Band gap
- Sr4V2(Se2O7)3: 2.66 eV
- CaV2O4: 0.07 eV
- Lu0.5Yb0.5VO4: 3.66 eV
- vanadium monoboride: 0 eV
- NaLa(WO4)2: 4.07 eV
- tungsten monophosphide: 0 eV
- strontium magnesium tungstate (Sr2MgWO6): 3.6 eV
- W5SiB2: 0 eV
- RbWTaO6: 3.8 eV
- Zn0.4Mg0.6WO4: 4.76 eV